LaNbO₄ possesses a band gap of 4.35 eV. LaTe₃ is a metal (E_g = 0 eV). Going from LaCd₃P₃ to La₅Cu₆O₄S₇, the band gap rises from 0.73 eV to 2.0 eV. La₄As₃ has a band gap of 0 eV. It is a metal. LaGe₂ is a metal (E_g = 0 eV). What is the band gap of La₄Sb₃? It has none, as it is a metal. LaAl₂Ge₂ is a metallic conductor, and has no band gap. LaPb₃ is a metal (E_g = 0 eV). La₂Rh₃Ge₅ has a band gap of 0 eV. It is a metal.